For Cu0.68Ag0.3InTe2, $E_g$ = 0.9 eV.

Copper diphosphide ($E_g$ = 1.55 eV) is a semiconductor.

The band gap of CsCuZrS₃ is 1.42 eV.

Cu₃TbS₃ is a semiconductor with a band gap of approximately 1.62 eV.